K2La2Ti3O10's energy gap is 3.6 eV.

LaAl3Au has no energy gap: it is a metal.

The conduction band of LaZrO2N lies 2.8 eV above its valence band.

What is the energy gap of La(FeP)2? It has none, as it is a metal.